Laboratory data

[lab-measured] MoSeS (P3m1, film, 1 layer, 13 K): Local effective gap (conduction band minimum to the occupied in-gap state) at the core of a single native charge-trap defect in monolayer Janus MoSSe, down from 2.0 eV in the surrounding normal region. The authors assign the defect to a Se vacancy as its likely origin, without direct chemical identification: value = 1.04 eV